When Ag2HgSe2O6 (Pbca) is measured, the unit cell is a = 6.821 Å, b = 11.237 Å, c = 16.876 Å, 14.70 Å³ per atom. Researchers measured C10H5FNO (P-1, 300 K) and found that its unit cell is 10.04 Å³ per atom.